- P (Cmce, A17 orthorhombic to A7 rhombohedral, 300 K): A17 to A7 solid-solid transition at 300 K: value (measured) 5 GPa
- BaO2 (I4/mmm, powder, 295 K): Approximate pressure, on compression at room temperature, of the reversible transition of BaO2 from tetragonal I4/mmm to orthorhombic Cmmm (both phases are seen together at 37-38 GPa): value (measured) 37 GPa